TlBiP2S6 is a semiconductor. Its band gap is approximately 1.81 eV.

How wide is the band gap in Bi2FeCrO6? It's 1.5 eV.